The conduction band of LiCaAlF6 lies approximately 12.65 eV above its valence band.

The valence and conduction bands of K2EuSiSe5 are separated by around 2.0 eV.

Consider EuC4O4, which has a band gap of 2.64 eV.

CsEuCl3 has a band gap of 2.91 eV.

EuCdGeSe4 possesses a band gap of 2.25 eV.

The band gap in EuTe amounts to 2.0 eV.

For RbEuAsS3, E_g = 2.0 eV.

EuRhIn has a band gap of 0 eV. It is a metal.

EuH2 is known to have a band gap of about 1.85 eV.

The valence and conduction bands of HgEuSnS4 are separated by 2.14 eV.